Values from experiment

Gd2Fe17 (P63/mmc) by measurement -> unit cell a = 8.496 Å, c = 8.345 Å, 13.73 Å³ per atom
LuOs3B2 (P6/mmm, polycrystal) by measurement -> unit cell a = 5.456 Å, c = 3.064 Å
Gd4O4Se3 (C2/m, powder, 295 K) by measurement -> unit cell c = 4.174 Å
Ca2BClO3 (P21/c) by measurement -> unit cell 14.96 Å³ per atom
Bi2OS2 (P4/nmm, powder, tetragonal layered, CeOBiS2 type, 300 K) by measurement -> unit cell a = 3.961 Å, c = 13.802 Å
Mo6PbCl14 (Pn-3) by measurement -> unit cell a = 12.921 Å, 25.68 Å³ per atom
Gd6FeBi2 (P-62m, 170 K) by measurement -> unit cell a = 8.351 Å, c = 4.236 Å, 28.43 Å³ per atom
VAsO5 (P21/c, 298 K) by measurement -> unit cell 11.92 Å³ per atom
NdTiTaO6 (Pnma) by measurement -> unit cell a = 10.968 Å, b = 7.501 Å, c = 5.351 Å
Li3InP2 (I41/acd, powder, tetragonal, supertetrahedral network, 300 K) by measurement -> unit cell a = 12.03 Å, c = 23.964 Å
EuAl2Ge2 (P-3m1, trigonal CaAl2Si2-type, 4 K) by measurement -> unit cell a = 4.19 Å, c = 7.27 Å
C10H8BrN3O2 (P21/m, 250 K) by measurement -> unit cell 11.20 Å³ per atom
UGeTe (I4/mmm) by measurement -> unit cell a = 4.106 Å, c = 17.601 Å, 24.73 Å³ per atom
YAl20V2 (Fd-3m) by measurement -> unit cell a = 14.538 Å, 16.70 Å³ per atom
C7H6AuCl3N2 (Cc, 110 K) by measurement -> unit cell 13.39 Å³ per atom
PrMnGe (P4/nmm) by measurement -> unit cell c = 7.308 Å